Tungsten diboride (WB2) is metallic, so its energy gap is 0 eV. BiB2O4(OH) is a wide-gap material. Its energy gap is around 4.28 eV. The accepted value for the energy gap of La2CaB10O19 is 8.3 eV. Consider B4.3C, which has an energy gap of 2.09 eV. How wide is the energy gap in YSeBO2? It's 3.45 eV. Cr2B5 has no energy gap: it is a metal. Tricobalt boride is a metal, with no energy gap. Ytterbium nickel borocarbide has an energy gap of 0 eV. It is a metal. Tungsten monoboride has an energy gap of 0 eV. It is a metal. Mn5SiB2 is metallic, so its energy gap is 0 eV.